compound, source, value [Co fraction x in Mn1-xCoxPt3]
"CoPt3 (Pm-3m): Approximate Co fraction x at which the ferromagnetic Curie temperature of ordered Mn1-xCoxPt3 is lowest: replacing Co by Mn lowers the Curie temperature until about half of the Co is replaced, and more Mn raises it again (alloys with x = 0.25, 0.4, 0.5, 0.6 and 0.75 measured)", lab-measured, 0.5